MnBi
Bandgap: 0 eV

La2Mn2Se2O3
Bandgap: 1.38 eV

Li3SrMnN3
Bandgap: 1.11 eV

Ti4MnBi2
Bandgap: 0 eV

Cd0.89Mn0.11Te
Bandgap: 1.75 eV

La2MnNiO6
Bandgap: 1.4 eV

DyMn2O5
Bandgap: 1.78 eV

Zn0.12Mn0.88Ga2Se4
Bandgap: 2.65 eV

Cu2MnSnS4
Bandgap: 1.59 eV

Eu2MnGe2S6O
Bandgap: 2.34 eV